compound, source, unit cell
"LaO0.5F0.5BiS2 (P4/nmm, powder, tetragonal layered REOBiS2 type, 300 K)", experimental, "a = 4.071 Å, c = 13.485 Å"
"C19H18 (P-1, 90 K)", experimental, 9.43 Å³ per atom
"SmAgAs2 (Pnma, powder)", experimental, c = 4.018 Å
Mn6Ni16As7 (Fm-3m), experimental, "a = 11.4 Å, 12.77 Å³ per atom"
"Ru2MnSn (Fm-3m, powder, 15 K)", experimental, a = 6.201 Å
"NO2 (Im-3, 20 K)", experimental, a = 7.694 Å
"C5H7O3N3 (P21/c, 200 K)", experimental, 9.69 Å³ per atom
SnB2O3F2 (P31m), experimental, c = 4.762 Å
MnO2 (Pnma), experimental, "a = 9.32 Å, b = 2.85 Å, c = 4.46 Å, 9.87 Å³ per atom"
"PrCo2As2 (I4/mmm, powder, 295 K)", experimental, "a = 4.017 Å, c = 10.169 Å"
"BiH16C5Br5N2 (P212121, 298 K)", experimental, "a = 7.958 Å, b = 14.011 Å, c = 14.096 Å, 13.55 Å³ per atom"
"AlPH11C4NO4F (P-1, 293 K)", experimental, 9.65 Å³ per atom
FePt (Fm-3m), experimental, a = 3.84 Å
"LiNi0.5Mn1.5O4 (Fd-3m, powder, cubic spinel)", experimental, a = 8.171 Å
Gd0.2Y0.8Ni3 (R-3m), experimental, "a = 4.981 Å, c = 24.459 Å"
Ti2Ga (P63/mmc), experimental, "a = 4.51 Å, c = 5.5 Å, 16.15 Å³ per atom"
"CuS (P63/mmc, covellite)", experimental, "a = 3.796 Å, c = 16.382 Å"
"KPrS2 (R-3m, 302 K)", experimental, "a = 4.192 Å, c = 21.892 Å, 27.77 Å³ per atom"
"C13H16Ru (P-1, 100 K)", experimental, "a = 7.669 Å, b = 8.274 Å, c = 8.549 Å"
"BiI3 (R-3, powder, rhombohedral layered, hexagonal setting, 300 K)", experimental, "a = 7.526 Å, c = 20.731 Å"
"CrMnGaC (P63/mmc, film, 570 nm)", experimental, c = 12.584 Å
"KWF6 (P-4c2, powder)", experimental, c = 10.09 Å
"SrLi2GeS4 (I-42m, 293 K)", experimental, "a = 6.542 Å, c = 7.751 Å, 20.73 Å³ per atom"
CaCO3 (C2/c), experimental, 12.03 Å³ per atom
Ge3PbO7 (Pbca), experimental, "a = 5.27 Å, b = 16.059 Å, c = 14.097 Å, 13.56 Å³ per atom"
"C4H11AuBIN2 (P-1, 120 K)", experimental, 11.97 Å³ per atom
"Na2CuH6C2O9 (P21/c, 293 K)", experimental, 10.18 Å³ per atom
"ScS (Fm-3m, powder, 300 K)", experimental, a = 5.172 Å
HfCo2 (Fd-3m), experimental, "a = 6.898 Å, 13.68 Å³ per atom"
"U3P4C20N4O22 (P21/c, 174 K)", experimental, 18.46 Å³ per atom
EuFe1.75Ru0.25As2 (I4/mmm), experimental, "a = 3.941 Å, c = 11.985 Å"
"La0.87Sm0.13FeAs0.91P0.09O (P4/nmm, tetragonal ZrCuSiAs-type, 300 K)", experimental, "a = 4.018 Å, c = 8.663 Å"